Values from experiment

formula & method & value [eV per unit Mn fraction x] \\
\hline
ZnTe (F-43m): Slope dE/dx of the free-exciton energy (band edge) of zinc-blende Zn1-xMnxTe with the fraction x of Zn replaced by Mn, as used for x of a few percent (positive: Mn raises the band-edge energy) & experiment & 0.68 \\